Measured properties

When UH8C2S2O9 (P21/c, 100 K) is measured, the unit cell is 10.9 Å³ per atom.
Researchers measured Sm4Se3O4 (Amm2) and found that its unit cell is c = 12.64 Å.
Researchers measured Bi2MoO6 (Pca21) and found that its unit cell is a = 5.49 Å, b = 16.23 Å, c = 5.51 Å, 13.6 Å³ per atom.
Researchers measured TbS (Fm-3m) and found that its unit cell is a = 5.52 Å, 21.0 Å³ per atom.
Researchers measured C5H2FIN (P-1, 100 K) and found that its unit cell is 14.8 Å³ per atom.
When ZnS (F-43m) is measured, the unit cell is a = 5.34 Å, 19.1 Å³ per atom.
Researchers measured FeS (P-62c, 294 K) and found that its unit cell is a = 5.96 Å, c = 11.75 Å, 15.1 Å³ per atom.
When Ti8O15 (P-1) is measured, the unit cell is b = 7.13 Å.